Band gap
- URuSn: 0 eV
- Nb6Sn5: 0 eV
- CsInSn2S6: 2.47 eV
- CoSn3: 0 eV
- Li2MnSnSe4: 2.03 eV
- Si0.046Ge0.945Sn0.009: 0.7 eV